Reported measurements

compound & method & unit cell \\
\hline
Fe2C2N3F5 (Imma, 296 K) & experiment & a = 7.491 Å, b = 9.158 Å, c = 9.461 Å, 13.52 Å³ per atom \\
Rh0.5Pt0.5 (Fm-3m) & experiment & a = 3.864 Å \\
NdP5O14 (P21/c, 210 K) & experiment & 12.78 Å³ per atom \\
Ge2Sb2Te5 (Fm-3m, polycrystal) & experiment & a = 6.035 Å \\
NaMgBi (P4/nmm, 298 K) & experiment & c = 7.816 Å \\
Fe0.5Ir0.5 (Fm-3m) & experiment & a = 3.749 Å \\
K8SnSb4 (Fd-3m) & experiment & a = 16.279 Å, 41.48 Å³ per atom \\
Zn3As2 (Pn-3m) & experiment & a = 5.81 Å, 19.61 Å³ per atom \\
Li1.2Ni0.2Co0.08Mn0.52O2 (R-3m, powder, layered alpha-NaFeO2 type with Li2MnO3-like ordering, hexagonal setting) & experiment & a = 2.861 Å, c = 14.296 Å \\
Cs2NbCuSe4 (Fddd, 293 K) & experiment & a = 5.804 Å, b = 14.486 Å, c = 25.418 Å, 33.39 Å³ per atom \\
In0.92Sn0.08 (I4/mmm, 78 K) & experiment & c = 5.018 Å \\
AgAsSe3F6 (C2/m, 173 K) & experiment & 17.28 Å³ per atom \\